Reported measurements

## Mo0.926Re0.074 (Im-3m)
Lab-measured results
unit cell: a = 3.143 Å

## C24H15O4S12 (P-1, 50 K)
Lab-measured results
unit cell: 12.18 Å³ per atom

## SmRh2Si2 (I4/mmm)
Lab-measured results
unit cell: a = 4.055 Å, c = 10.04 Å

## SrCo2Si2 (I4/mmm, powder)
Lab-measured results
unit cell: c = 10.395 Å

## Sr4CoRe2O12 (R-3m, powder, 295 K)
Lab-measured results
unit cell: c = 26.738 Å

## Na4P2O7 (P212121)
Lab-measured results
unit cell: a = 5.39 Å, b = 9.367 Å, c = 13.48 Å, 13.09 Å³ per atom

## K3Ce(PS4)2 (P21/c, 291 K)
Lab-measured results
unit cell: a = 9.121 Å, b = 17.024 Å, c = 9.491 Å

## ZrTe3 (P21/m, 293 K)
Lab-measured results
unit cell: 28.95 Å³ per atom

## Cr2F5 (C2/c, powder, 2 K)
Lab-measured results
unit cell: a = 7.753 Å, b = 7.523 Å, c = 7.448 Å

## CaMnGe (P4/nmm, powder)
Lab-measured results
unit cell: a = 4.227 Å, c = 7.201 Å

## SnI2(O3F)2 (P21, 293 K)
Lab-measured results
unit cell: a = 5.436 Å, b = 9.91 Å, c = 6.281 Å

## CoCO8N8H17 (Cc)
Lab-measured results
unit cell: 8.51 Å³ per atom

## LiFe(SO4)2 (P21/c, powder, 50 K)
Lab-measured results
unit cell: a = 4.797 Å, b = 8.382 Å, c = 7.896 Å

## Fe2.86Ga0.14O4 (Fd-3m, nanostructure)
Lab-measured results
unit cell: a = 8.376 Å

## LaMn2Si2 (I4/mmm, powder, 295 K)
Lab-measured results
unit cell: a = 4.116 Å, c = 10.615 Å

## NaMnH3C3O6 (P213, 153 K)
Lab-measured results
unit cell: a = 9.276 Å, 14.25 Å³ per atom